The band gap of Sr2SnS3F2 (3.06 eV) is narrower than that of cesium fluoride (CsF) (9.9 eV). The conduction band of lanthanum fluoride sulfide (LaSF) lies 2.8 eV above its valence band. With a band gap of around 12.2 eV, magnesium fluoride is an insulator.